For CsZnHoTe₃, the band gap is around 2.12 eV.

The band gap in CsBiGeS₄ amounts to 2.28 eV.

Consider Cs₄MnSb₂Cl₁₂, which has a band gap of 2.98 eV.

Cs₂PbI₂Cl₂ is a wide-gap material with a band gap of 3.04 eV.

Take the band gap of CsB₃O₅ to be approximately 7.42 eV.

Consider Cs₂MnP₂Se₆, which has a band gap of 2.19 eV.

CsBr is an insulator whose band gap is about 7.3 eV.

K₂CsSb is a semiconductor with a band gap of approximately 1.0 eV.

The band gap is 5.76 eV in CsGeB₃O₇, against 2.72 eV in CsPbBr0.9Cl2.1.